| Crystal | Forbidden gap (eV) |
|---|---|
| BaLa2ZnO5 | 4.7 |
| LaNi4Cu | 0 |
| La3Pd4Si4 | 0 |
| La5As2S9Cl3 | 2.87 |
| LaWN3 | 1.2 |
| LaBr3 | 5.3 |
| LaZn11 | 0 |
| La2CrO6 | 2.39 |
| LaCu6 | 0 |
| La3Pd5Si | 0 |